Reported measurements

compound, source, unit cell
TiH2 (Fm-3m), experimental, "a = 4.465 Å, 7.42 Å³ per atom"
CsY10C4I18 (P-1), experimental, 33.86 Å³ per atom
"RbPr2CuS4 (Cmcm, 293 K)", experimental, b = 14.032 Å
In0.982Pd0.828Au0.19 (Pm-3m), experimental, a = 3.252 Å
"CsSn (I41/acd, 295 K)", experimental, "a = 12.122 Å, c = 19.82 Å, 45.51 Å³ per atom"
Cs2NaLuBr6 (Fm-3m), experimental, a = 11.23 Å
Sr2Co(SeO3)3 (P-1), experimental, "a = 7.326 Å, b = 7.605 Å, c = 8.734 Å"
"MgPH13O9 (R3, 293 K)", experimental, "a = 8.868 Å, c = 9.15 Å, 8.66 Å³ per atom"